Consider CsBr, which has a band gap of around 7.3 eV.

BiSeBr possesses a band gap of 1.5 eV.

Eg(GdBrH₂) = 2.66 eV.

The band gap in K₂PdBr₄ amounts to approximately 1.82 eV.